BiBr0.5I0.5
Energy gap: 0.1 eV

C5H6IN3O2
Energy gap: 2.53 eV

Cs2NaYI6
Energy gap: 3.65 eV

Pb0.1Cd0.9I2
Energy gap: 2.96 eV